La₃Sb₄Au₃ ($E_g$ = 0.15 eV) is a narrow-gap material. Consider Ag₃AuTe₂, which has a band gap of 0.58 eV.